Cs2NaLa0.995Ce0.005Br6 has a band gap of 5.95 eV. CeMg2 is a metal, with no band gap. CeNi has no band gap: it is a metal. Ce2S3's band gap is 2.0 eV.